composition & method & unit cell \\
\hline
NpP4S12 (I41/a, 100 K) & experiment & a = 12.832 Å, c = 9.817 Å, 23.77 Å³ per atom \\
LaIn3 (Pm-3m) & experiment & a = 4.739 Å \\
ScV0.8P0.2O4 (I41/amd) & experiment & a = 6.741 Å, c = 6.066 Å \\
TiO2 (P42/mnm, rutile) & experiment & a = 4.595 Å, c = 2.959 Å \\
V2O5 (Pmmn) & experiment & a = 3.571 Å, b = 11.544 Å, c = 4.383 Å, 12.91 Å³ per atom \\
Zn4B6SeO12 (I-43m, 180 K) & experiment & a = 7.681 Å, 9.85 Å³ per atom \\
Na4Se2H6O11 (Fdd2, orthorhombic, Na2CrO4.1.5H2O type, non-standard setting, 100 K) & experiment & a = 6.753 Å, b = 8.63 Å, c = 35.206 Å \\
Eu2B2O5 (P21/c, powder) & experiment & b = 5.36 Å \\
YMn2.64Zn16.14In3.22 (Fd-3m, cubic CeCr2Al20 type, 300 K) & experiment & a = 14.417 Å \\
WO3 (P6/mmm) & experiment & a = 7.298 Å, c = 3.899 Å, 14.99 Å³ per atom \\
Li3SmBi2 (P-3m1, 200 K) & experiment & a = 4.64 Å \\
GdPt (Pnma) & experiment & a = 7.164 Å, b = 4.458 Å, c = 5.574 Å, 22.25 Å³ per atom \\
EuPtCd (Pnma, powder) & experiment & c = 8.58 Å \\
RbCuCl3 (C2) & experiment & 24.98 Å³ per atom \\
ScNi (Pm-3m, polycrystal) & experiment & a = 3.171 Å \\
CrAsRh (P-62m) & experiment & a = 6.384 Å, c = 3.718 Å, 14.58 Å³ per atom \\
MnNi1.75Sb (Fm-3m) & experiment & a = 6.013 Å \\
SrSi1.9859Ga0.0141 (P4132, 295 K) & experiment & a = 6.537 Å \\
NaNdGa4Se8 (Fddd, 293 K) & experiment & a = 12.709 Å, b = 21.015 Å, c = 21.045 Å, 25.09 Å³ per atom \\
PuP (Fm-3m) & experiment & a = 5.664 Å, 22.71 Å³ per atom \\
ZnSc2Se4 (Fd-3m, powder) & experiment & a = 10.942 Å \\
CuAgH12C3S3N7 (C2/m, 298 K) & experiment & 12.01 Å³ per atom \\
La3Ga5SnO14 (P321) & experiment & a = 8.251 Å, c = 5.146 Å \\
LuInPd (P-62m, powder) & experiment & a = 7.62 Å, c = 3.692 Å \\
V2C (Pbcn) & experiment & a = 4.57 Å, b = 5.742 Å, c = 5.026 Å, 10.99 Å³ per atom \\
NaB9H10C (Pna21, 298 K) & experiment & a = 9.983 Å, b = 10.637 Å, c = 7.827 Å, 9.89 Å³ per atom \\
BiI3 (R-3, film, 1 layer) & experiment & a = 7.56 Å \\
SmAgAs2 (Pnma, powder) & experiment & b = 3.98 Å \\
C16H11ClO (P1, 100 K) & experiment & 10.22 Å³ per atom \\
Nb0.9Ti0.1Se2 (P-3m1) & experiment & a = 3.48 Å, c = 6.196 Å \\
V0.07TaS2 (R3m, doped, 6R, 300 K) & experiment & a = 3.342 Å, c = 35.983 Å \\
CaPo (Fm-3m) & experiment & a = 6.51 Å \\